EuPdIn is a metallic conductor, and has no band gap. Li2Pd3B is a metallic conductor, and has no band gap. What is the band gap of As3Pd5? It has none, as it is a metal. ErPd2Sn is a metal (Eg = 0 eV).